Values from experiment

By experiment, one obtains for Y2O3 (Ia-3, film, 20 nm, cubic (bixbyite)) a static permittivity of 11.

Measurements on LaF3 (P-3c1, in the basal plane) yield a static permittivity of 14.4.

Measurements on CuO (C2/c, monoclinic, along b, 300 K) yield a static permittivity of 11.94.

By experiment, one obtains for Ba2NbInLa0.036O6.05 (Fm-3m, 98% dense) a static permittivity of 36.

By experiment, one obtains for AlPO4 (P3121, in the basal plane) a static permittivity of 4.55.

By experiment, one obtains for LiTaO3 (R3c, along c, 296 K) a static permittivity of 43.4.

By experiment, one obtains for Ti(Bi3O5)4 (I23) a static permittivity of 47.

Measurements on Li2O (Fm-3m, by infrared reflectivity, on a single crystal) yield a static permittivity of 8.06.